TbB12 is a metallic conductor, and has no bandgap. B6Th is a metal, with no bandgap. Another example is B4C, with a bandgap of 2.09 eV. La3Ni2B2N3 has a bandgap of 0 eV. It is a metal. BeAu is metallic, so its bandgap is 0 eV. The bandgap of Ta3Au is 0 eV, as it is metallic.